What is the band gap of CdP4? It is approximately 1.0 eV. CuBi(PSe3)2 exhibits a band gap of 1.2 eV. What is the band gap of EuFe2P2? It has none, as it is a metal. The band gap in Mg3Pb3TeP2O14 amounts to about 4.96 eV.